Energy gap
- Cs₃Bi₂I₆Br₃: 2.05 eV
- Cs2SnCl2.97Br3.03: 3.59 eV
- CsEuAsS₃: 2.0 eV
- cesium magnesium triiodide (CsMgI₃): 4.8 eV
- lithium cesium molybdate: 4.2 eV
- CsHgBr₃: 3.0 eV